The energy gap is 1.1 eV for EuGa₂Te₄, 1.3 eV for Ga2Se1.2Te1.8, 3.26 eV for Zn₃GaInS₆, 2.88 eV for Y₃GaS₆, 4.11 eV for LiGaSiS₄ and 2.18 eV for Li₃GaP₂.